Th3N4
Energy gap: 1.7 eV

Si4Al2O2N6
Energy gap: 6.2 eV